Values from experiment

When YNi2Si2 (I4/mmm, powder) is measured, the unit cell is a = 3.963 Å, c = 9.544 Å. Researchers measured EuZn2Sb2 (P-3m1, powder) and found that its unit cell is a = 4.489 Å.